Reported measurements

## AlN (P63mc, film, along c, 295 K): Mean thermal conductance of one AlN/GaN interface (approximate) at room temperature in long-period superlattices of about 4 nm AlN and over 40 nm GaN, where it doesn't depend on GaN thickness; from the measured cross-plane conductivity with the layers' bulk resistances taken off
Measured results
value: 620 MW/(m2 K)